The bandgap in La₄Se₃O₄ amounts to 1.89 eV. With a bandgap of 1.07 eV, LaOMnAs is a semiconductor. The accepted value for the bandgap of LaZn₃P₃ is around 0.4 eV. La0.92Bi1.08S3 (E_g = 0.98 eV) is a semiconductor. The bandgap of LaFe₄Sb₁₂ is 0 eV, as it is metallic. Lanthanum hafnium oxynitride (LaHfO₂N) is characterized by a bandgap of about 3.35 eV.